Eg(Hg2TeBr3) = 2.03 eV. Li2HfTeO6 is a wide-gap material whose bandgap is 3.98 eV. For MnCdTe2, Eg = 2.1 eV. CaTe is characterized by a bandgap of 4.1 eV. La2Te3 possesses a bandgap of approximately 1.4 eV. It takes 0.18 eV to lift an electron across the bandgap of SnTe. TeO3 exhibits a bandgap of around 3.25 eV. The conduction band of RuTe2 lies 0.25 eV above its valence band. YCuTe2 has a bandgap of 0.6 eV. CrTe is a metallic conductor, and has no bandgap.